Some typical values of the gap are 4.5 eV for BaZr0.8Sn0.2O3, 3.3 eV for SrCu2O2, 2.06 eV for samarium ferrite (SmFeO3) and 2.6 eV for YbV2BiO8.